Measured properties

compound & method & electron mobility [cm²/(V s)] \\
\hline
TiO2 (I41/amd, film, in the basal plane, Hall, 300 K) & experiment & 31 \\
Al0.75Ga0.25N (P63mc, 5.6e+18 carriers per cm³, Hall, 295 K) & experiment & 26 \\
HgTe (F-43m, film, Hall, 295 K) & experiment & 31000 \\